| Material | Band gap (eV) |
|---|---|
| zinc hydroxide fluoride (Zn(OH)F) | 3.6 |
| CsGdZnS₃ | 3.7 |
| Ag₅Zn₈ | 0 |
| zinc silicate (Zn₂SiO₄) | 5.4 |
| ZnS0.5Te0.5 | 2.36 |
| YZn | 0 |